composition, source, value [eV per unit Al fraction x]
"ScN (Fm-3m, film): Slope of the direct zone-centre transition energy (not the smallest direct gap) of rock-salt Sc1-xAlxN with Al fraction x on the Sc site, for x = 0 to 0.2; positive means Al raises it, Eg(Gamma) = 3.80 + 1.45x eV", lab-measured, 1.45